Table 9. Band gap of some solids
Material	E_g (eV)
Sr3Ge2O4Se3	2.96
Mg2Ge0.4Si0.6	0.75
Li0.9Zn0.1Ge1.9Ga0.1N3	3.72
LaPt4Ge12	0
Sr1.31Pb0.69GeSe4	1.65
cadmium germanium phosphide (CdGeP2)	1.8